Table 9. Forbidden gap of some solids
Material	$E_g$ (eV)
Cu3O4V	1.17
KV3O8	1.91